Some typical values of the band gap are 0 eV for PtNb, 3.25 eV for CsBa₂Nb₃O₁₀, 4.3 eV for Ca₂Nb₂O₇, 0 eV for NbBe₁₂, 0 eV for Os₂Nb and 2.05 eV for FeNbO₄.